Take the band gap of Na₂Te₃Mo₃O₁₆ to be around 2.95 eV.

MoB₂ is a metal (E_g = 0 eV).